SnSe0.7Te0.3 exhibits a band gap of 0.64 eV. SrSe is a wide-gap material. Its band gap is about 3.81 eV. The accepted value for the band gap of SbSeBr is 1.84 eV. The band gap is 1.1 eV in ZrSe3, against 0.17 eV in Cu2HgSnSe4. CsInSe2 exhibits a band gap of about 2.81 eV. The band gap of Ba2As2Se5 (1.45 eV) is narrower than that of EuAgSeF (2.11 eV). YbMo6Se8 has a band gap of 0 eV. It is a metal. The valence and conduction bands of KCeSe4 are separated by about 1.59 eV.